formula	value (measured) [eV]
V (Im-3m): Trace (A + 2B) of the elastic force-dipole tensor of one interstitial hydrogen atom on a tetrahedral site in bulk bcc vanadium (uncertainty 0.4 eV); positive means hydrogen expands the lattice	7.7
NiMoO4 (C2/m, 295 K): Direct optical band gap of α-NiMoO4 compressed to a quasi-hydrostatic pressure of 14.5 GPa (not biaxial strain), at room temperature, just before the transition to the ω phase; it is down from 2.99 eV at ambient pressure, and the fall steepens at high pressure	2.28
WO3 (P21/c, nanostructure): Indirect optical band gap of monoclinic WO3 doped with Cu (nominal 1 wt% CuCl2 added in synthesis), slightly up from 2.62 eV in the undoped sample	2.65
ZnO (P63mc, film): Band-gap bowing parameter b of wurtzite ZnO1-xSx (S replacing O, x from 0 to 0.18); positive b means the gap lies b*x*(1-x) below the straight line from ZnO to ZnS	2.91
AlCuS2 (I-42d): Photon energy of the lower of two strong absorption bands that Fe doping adds inside the gap of CuAlS2, assigned to charge transfer involving Fe 3d orbitals (Fe amount and site not stated in the abstract)	1.3
GaSe (P63/mmc, 77 K): Photon energy at 77 K of the below-gap impurity luminescence band that appears in Sb-doped p-type GaSe and grows stronger as Sb is added (not the band gap; Sb amount not stated)	1.66
MgO (Fm-3m): Optical band gap of MgO with 13% of the Mg replaced by Fe, from a Tauc plot of low-pressure absorption spectra (high-spin Fe2+); the authors call it a minimum value, likely too low because broad-range UV spectra were lacking	2.75
NiP2 (Pa-3, 300 K): Band gap of the monoclinic (C2/c, PdP2-type) polymorph of NiP2, as opposed to the pyrite form, from thermal activation, listed for 300 K (the gap itself, not a difference)	0.5
GaCuS2 (I-42d, film): Optical (sub-gap absorption) energy of the Fe-induced intermediate band in CuGa1-xFexS2 with x = 0.025 (2.5% of Ga replaced by Fe); the undoped film's direct gap is 2.43 eV	1.82
CaF2 (Fm-3m, powder): Low-energy end of the wide excitation band (9.1-10.3 eV) that Mn adds below the host absorption edge of CaF2, assigned to transitions from levels split off the valence-band top to the empty Mn2+ 4s orbital; 0.01-2.47 wt% Mn in the starting mixture	9.1
MoSeS (P3m1, film, 1 layer, 13 K): Approximate downward shift of the local conduction band minimum at the core of a single native charge-trap defect in monolayer Janus MoSSe, relative to the surrounding normal region (positive means lowered). The authors assign the defect to a Se vacancy as its likely origin, without direct chemical identification	0.45
SiO2 (P3221): Photon energy of the optical absorption band that neutral oxygen vacancies (Si-Si bonds) add to alpha-quartz; the band's nominal peak position, a transition energy of the defect and not a shift of the band gap	7.6
Cu2O (Pn-3m, powder): Effective ionisation energy, 1.0(1) eV, of isolated interstitial muonium (the light analogue of H, dilute limit, not on an O site) in Cu2O; positive is the energy needed to ionise the neutral centre. It places a level near mid-gap; whether donor or acceptor was not determined	1
InCuSe2 (I-42d): Activation energy for lattice diffusion of dilute Na (3-6e18 cm-3) in slightly Cu-poor CuInSe2 (Cu/In = 0.93), from two temperatures only (420 and 480 degC); attributed to interstitial Na moving between Cu sites, not to Na on In sites	0.69
LiCl (Fm-3m): Photon energy of the fundamental absorption band of the F centre (neutral Cl vacancy) in LiCl, its lowest excitation within the defect. This is the lower end of the measured range of 3.1 to 3.3 eV	3.1
GaN (P63mc, wurtzite, 4.2 K): valence-band deformation potential C3 = D3	4.9
Al2O3 (R-3c, 8 K): Onset photon energy, below the host's absorption edge, for exciting the 290 nm emission of excitons bound to Ti in sapphire; about the same from 10 to 500 ppm Ti	6.2
Ga2O3 (C2/m): Height of the Ni acceptor level (0/-) above the valence band maximum in Ni-doped beta-Ga2O3 (dilute Ni on the octahedral Ga site; zero-phonon, thermal ionisation level)	1.9
Rb2AgBr3 (Pnma, powder, 295 K): Photon energy at the maximum of the broad room-temperature photoluminescence band below the gap (514 nm, excited at 263 nm), assigned from earlier calculations to excitons bound to native Br vacancies, the authors matching it to the vacancy on Br site 2. It is an emission energy, not a charge transition level; the vacancy concentration was not measured	2.41
GaSe (P63/mmc, nanostructure, 8 layers): Depth below the conduction band minimum (positive is deeper in the gap) of the donor level attributed to Si on a Ga site in 8-layer Si-doped GaSe; approximate average of three capacitance techniques that span 0.18 to 0.31 eV, at about 1e20 Si per cm3	0.25
BaTiO3 (P4mm, polycrystal): Optical band gap to which BaTiO3 ceramics fall, from 3.55 eV undoped, as Mg replaces Ti in a series with 1, 1.5 and 2% of the Ti replaced (the composition giving this value is not stated)	3.06
RbCl (Fm-3m): Thermal ionization energy of the F' centre in RbCl (a Cl vacancy holding two electrons): the energy needed to release one electron to the conduction band and leave a neutral vacancy, i.e. the depth of the vacancy's (0/-) level below the conduction band edge; uncertainty 0.02 eV	0.28
LaAlO3 (R-3c, 10 K): Photon energy (approximate) that most strongly excites the 2.8 eV luminescence assigned to oxygen vacancies in LaAlO3; it lies below the absorption edge at about 5.6 eV	5
PdCrO2 (R-3m, surface, (001) face, delafossite, 4.2 K): CrO2-terminated surface, from lowest image potential state (n=0)	7.4